PbBi₄Te₇ possesses a band gap of around 0.2 eV.

MgBi₂O₆ (Eg = 1.8 eV) is a semiconductor.

BiOBr0.125I0.875's band gap is about 1.75 eV.

Bismuth disulfide (BiS₂) is a semiconductor with a band gap of about 1.1 eV.

The band gap in KBiP₂S₆ amounts to 2.3 eV.

BiNi is a metallic conductor, and has no band gap.